For BiOBr0.125I0.875, Eg = 1.75 eV. Ba₃In₂O₆ is a semiconductor. Its band gap is about 2.8 eV. The band gap in Sr₂FeNbO₆ amounts to approximately 2.06 eV. For LuVO₄, the band gap is around 3.8 eV.